Ca0.95Mn0.05MoO4 and YbAlO3 have forbidden gaps of 3.76 and 5.0 eV, respectively. Lu2O2Bi has a forbidden gap of 0 eV. It is a metal. NaRhO2 is a semiconductor whose forbidden gap is 1.8 eV.